With a band gap of approximately 2.77 eV, Sr2CoGe2S6O is a semiconductor. Take the band gap of TmV2BiO8 to be about 2.61 eV. ErMnO3 possesses a band gap of around 1.6 eV. SrAl12O19 exhibits a band gap of approximately 7.6 eV. With a band gap of around 3.63 eV, Ba3S(GeOS3) is a wide-gap material. PbBi2Nb2O9 has a 2.88 eV band gap.